Band gap
- Pb0.94Sn0.06Se0.94Te0.06: 0.16 eV
- Pb₄Pt: 0 eV
- Cs₄PbI₆: 3.38 eV
- PbGeS₃: 2.57 eV
- plumbous chloride: 4.88 eV
- lead(II) selenite: 3.17 eV
- Na₆Pb₃(PS₄)₄: 2.7 eV
- Pb₃Ca: 0 eV
- PbGa₂S₄: 2.38 eV
- dilead molybdate: 4.25 eV